Cs₂TiI₂Br₄ (Eg = 1.38 eV) is a semiconductor. For Zr0.8Ti0.2S3, the band gap is 1.65 eV. For La₄Ti₃O₁₂, the band gap is 3.9 eV. Ti0.96Cu0.04O2 possesses a band gap of 3.06 eV. The band gap of Sr₃Ti₂O₇ (3.2 eV) is narrower than that of Ba₂ZrTiO₆ (3.3 eV). With a band gap of about 3.08 eV, Ti0.99Cu0.01O2 is a wide-gap material. ThNF is a semiconductor. Its band gap is approximately 3.0 eV. ThSeO has a band gap of approximately 1.65 eV. AgTh₂ is a metal (Eg = 0 eV).